Take the band gap of GaS0.37Se0.63 to be 2.24 eV.

Li2CdGeSe4 is a semiconductor. Its band gap is around 2.5 eV.

The conduction band of LaS1.86Se0.14 lies about 2.5 eV above its valence band.

Another example is Cu2GeS1.2Se1.8, with a band gap of approximately 1.26 eV.